Table 8. Gap of some solids
Material	$E_g$ (eV)
Hg₂Cl₂	3.5
Hg₂Na	0
Cu₂HgSnS₄	0.9
Hg₃S₂I₂	2.25
HgIn₂Te₄	0.86
Cd0.2595Hg0.7405Te	0.16